Rb₂Te
Gap: 3.3 eV

KAgTeS₃
Gap: 2.4 eV

ZnTe
Gap: 2.26 eV

Tl₂TeI₆
Gap: 1.47 eV

SrGa₂Te₄
Gap: 0.93 eV

Cu₃YTe₃
Gap: 0.72 eV